Going from Bi2BrIO2 to K3Ta3Si2O13, the forbidden gap rises from 1.86 eV to 4.1 eV. The valence and conduction bands of RbPb2Nb3O10 are separated by around 2.6 eV. E_g(LaNb3O9) = 3.22 eV. Pb2V2Se2O11 is a semiconductor with a forbidden gap of about 2.39 eV. The conduction band of Tb4O4Se3 lies 1.38 eV above its valence band.